Table 5. Bandgap of some solids
Material	$E_g$ (eV)
KAg2PS4	2.92
K2Au2SnS4	2.78
K3Sm(AsS4)2	2.2
potassium perchlorate (KClO4)	6.0